{"formula": "Zr5Pt3C0.3 (P63/mcm, doped, hexagonal Mn5Si3-type, 300 K)", "source": "lab-measured", "unit cell": "a = 8.167 Å, c = 5.39 Å"}
{"formula": "GeTe2O6 (P21/c, 293 K)", "source": "lab-measured", "unit cell": "14.81 Å³ per atom"}
{"formula": "KCuC2 (P42/mmc, powder, 4 K)", "source": "lab-measured", "unit cell": "c = 7.529 Å"}
{"formula": "TiC (Fm-3m, powder, 298 K)", "source": "lab-measured", "unit cell": "a = 4.322 Å"}
{"formula": "Hg2ClO (C2/c)", "source": "lab-measured", "unit cell": "20.13 Å³ per atom"}
{"formula": "SmCuAs2 (P4/nmm, powder)", "source": "lab-measured", "unit cell": "c = 9.944 Å"}
{"formula": "CuSe2 (Pnnm)", "source": "lab-measured", "unit cell": "a = 5.023 Å, b = 6.196 Å, c = 3.747 Å"}
{"formula": "Gd2Ti2O7 (Fd-3m, ceramic, cubic pyrochlore)", "source": "lab-measured", "unit cell": "a = 10.185 Å"}
{"formula": "CdP4H24C6N2O14 (P-1, 110 K)", "source": "lab-measured", "unit cell": "9.23 Å³ per atom"}
{"formula": "Y6Fe23 (Fm-3m)", "source": "lab-measured", "unit cell": "a = 12.12 Å, 15.35 Å³ per atom"}
{"formula": "C7H8MnN4O3 (P-1, 293 K)", "source": "lab-measured", "unit cell": "9.91 Å³ per atom"}
{"formula": "C3H5NCl (C2/c, 100 K)", "source": "lab-measured", "unit cell": "10.42 Å³ per atom"}
{"formula": "P2H24C6N2O9 (P-1, 293 K)", "source": "lab-measured", "unit cell": "8.50 Å³ per atom"}
{"formula": "Ti5Sb3 (Pnma)", "source": "lab-measured", "unit cell": "a = 10.217 Å, b = 8.328 Å, c = 7.146 Å, 19.00 Å³ per atom"}
{"formula": "YMn6Sn4Ge2 (P6/mmm, powder, 295 K)", "source": "lab-measured", "unit cell": "a = 5.399 Å, c = 8.68 Å"}
{"formula": "AgC5O4N2H5 (C2/c, 296 K)", "source": "lab-measured", "unit cell": "10.71 Å³ per atom"}
{"formula": "V2ZnO4 (Fd-3m)", "source": "lab-measured", "unit cell": "a = 8.409 Å, 10.62 Å³ per atom"}
{"formula": "Fe0.8Co0.2B (Pnma)", "source": "lab-measured", "unit cell": "a = 5.471 Å, b = 2.956 Å, c = 4.045 Å"}
{"formula": "V2O3 (R-3c)", "source": "lab-measured", "unit cell": "a = 4.952 Å, c = 14.002 Å"}
{"formula": "Bi(BO2)3 (C2)", "source": "lab-measured", "unit cell": "a = 7.12 Å, b = 4.995 Å, c = 6.508 Å"}
{"formula": "Cu2H2C2Br2N3 (C2/c, 90 K)", "source": "lab-measured", "unit cell": "14.21 Å³ per atom"}
{"formula": "Cs2SnBr3.43Cl2.57 (Fm-3m)", "source": "lab-measured", "unit cell": "a = 10.65 Å"}
{"formula": "Cu10Mn2Sb4S13 (I-43m)", "source": "lab-measured", "unit cell": "a = 10.438 Å"}
{"formula": "Yb2CuTe2(SO7)2 (P-1, 100 K)", "source": "lab-measured", "unit cell": "a = 5.328 Å, b = 8.041 Å, c = 8.113 Å"}
{"formula": "GdH4C4O7 (P-1, 293 K)", "source": "lab-measured", "unit cell": "10.15 Å³ per atom"}
{"formula": "GeSb2Te4 (R-3m)", "source": "lab-measured", "unit cell": "a = 4.21 Å"}
{"formula": "PdSeO3 (P21/m, 193 K)", "source": "lab-measured", "unit cell": "a = 3.888 Å, b = 6.417 Å, c = 6.105 Å"}
{"formula": "GdRh2Si2 (I4/mmm, powder, ThCr2Si2-type tetragonal)", "source": "lab-measured", "unit cell": "a = 4.042 Å, c = 9.986 Å"}
{"formula": "ZnAl2Se4 (I-4)", "source": "lab-measured", "unit cell": "a = 5.49 Å"}
{"formula": "C6H10N20O6 (P-1, 173 K)", "source": "lab-measured", "unit cell": "a = 6.657 Å, b = 8.373 Å, c = 8.594 Å"}
{"formula": "MoTe2 (Pmn21, Td orthorhombic, 120 K)", "source": "lab-measured", "unit cell": "c = 13.889 Å"}
{"formula": "Bi4S2Te (R-3m)", "source": "lab-measured", "unit cell": "a = 4.242 Å, c = 39.769 Å"}